AgTlTe (Pnma, 298 K) | lab-measured | formation enthalpy -63.59 kJ/mol
Ga2Ru (Fddd, give or take 0.017, by direct synthesis calorimetry) | lab-measured | formation enthalpy -123 kJ/mol
TiZn2O4 (Fd-3m, 298.15 K) | lab-measured | formation enthalpy -1652 kJ/mol
AuBr (P42/ncm, powder, 298.15 K) | lab-measured | formation enthalpy -14 kJ/mol
FeClO (Pmmn, powder, 298.15 K) | lab-measured | formation enthalpy -411 kJ/mol
NdPt5 (P6/mmm, powder) | lab-measured | formation enthalpy -330 kJ/mol
Ti6Ge5 (Ibam, give or take 0.052, by the third law with an estimated entropy, at 298 K, by Knudsen effusion mass spectrometry) | lab-measured | formation enthalpy -772 kJ/mol
Sm2Sn2O7 (Fd-3m) | lab-measured | formation enthalpy -3059 kJ/mol
ScNi (Pm-3m, powder) | lab-measured | formation enthalpy -89.4 kJ/mol
ScIr2 (Fd-3m, by direct synthesis calorimetry) | lab-measured | formation enthalpy -199 kJ/mol
USi (I4/mmm, 298 K) | lab-measured | formation enthalpy -86.39 kJ/mol
CoF2 (P42/mnm, 298 K) | lab-measured | formation enthalpy -692 kJ/mol
NaNbO3 (Pbcm, powder, orthorhombic perovskite, 298 K) | lab-measured | formation enthalpy -1299 kJ/mol
C2H5NO2 (P21, 298.15 K) | lab-measured | formation enthalpy -528.1 kJ/mol
Ca2V2O7 (P-1, 298 K) | lab-measured | formation enthalpy -3083 kJ/mol
Ni2TiIn (Fm-3m, by high-temperature direct reaction calorimetry) | lab-measured | formation enthalpy -114 kJ/mol
Ni2TiIn (Fm-3m, 298 K) | lab-measured | formation enthalpy -114 kJ/mol
Mo5Si3 (I4/mcm, 298 K) | lab-measured | formation enthalpy -314.4 kJ/mol
GaS (P63/mmc, 298 K) | lab-measured | formation enthalpy -210 kJ/mol
NiAl2O4 (Fd-3m, 298 K) | lab-measured | formation enthalpy -1921 kJ/mol
Ca2SiO4 (P21/c, powder, 298 K) | lab-measured | formation enthalpy -2308 kJ/mol
AlPO4 (P3121, powder) | lab-measured | formation enthalpy -1734 kJ/mol
LiAlH4 (P21/c) | lab-measured | formation enthalpy -118.9 kJ/mol
Sr2TiO4 (I4/mmm, 298 K) | lab-measured | formation enthalpy -2288 kJ/mol
CuS (P63/mmc, 298 K) | lab-measured | formation enthalpy -54 kJ/mol
Cu3SbS3 (P21/c, powder, 298 K) | lab-measured | formation enthalpy -219 kJ/mol
Mg(HO)2 (P-3m1, at 298 K) | lab-measured | formation enthalpy -924.3 kJ/mol
CaF2 (Fm-3m, powder, 298 K) | lab-measured | formation enthalpy -1221 kJ/mol
Na3Sb (P63/mmc, 298 K) | lab-measured | formation enthalpy -200 kJ/mol
Pd2In (Pnma, powder, 320 K) | lab-measured | formation enthalpy -181.2 kJ/mol
MnSb (P63/mmc, 298 K) | lab-measured | formation enthalpy -50 kJ/mol
PtSc (Pm-3m) | lab-measured | formation enthalpy -209.6 kJ/mol